Cesium europium chloride has a 2.91 eV gap. The accepted value for the gap of cesium magnesium chloride is about 8.5 eV. It takes 1.92 eV to lift an electron across the gap of Cs2MgSn3Se8. Cs2AgTlBr6 has a 0.95 eV gap.